The conduction band of Bi2InTaO7 lies about 2.81 eV above its valence band.

With a gap of 4.9 eV, Cs2NaInCl6 is a wide-gap material.

The gap in Zn3In2S6 amounts to 2.81 eV.

For AgIn2, the gap is zero.

Consider Ga0.2In0.8Sb, which has a gap of 0.23 eV.

The gap of Na3In2P3 is approximately 1.27 eV.

Zn2InGaO5 has a gap of 3.23 eV.

In2Mo6Te6 is a metal, with no gap.

How wide is the gap in La4InSbS9? It's 2.07 eV.

InAs is characterized by a gap of 0.36 eV.